Ce(AgGe)2
Band gap: 0 eV

RuGe
Band gap: 0.15 eV

Li3Ge3Se6
Band gap: 2.08 eV

Mg2Ge0.4Si0.6
Band gap: 0.75 eV